| Compound | Band gap (eV) |
|---|---|
| ZnCr2Se4 | 1.28 |
| SrCr2As2 | 0 |
| Cr2GaC | 0 |
| CdCr2S4 | 1.6 |
| CrAg(PS3)2 | 1.32 |
| CrCl3 | 3.0 |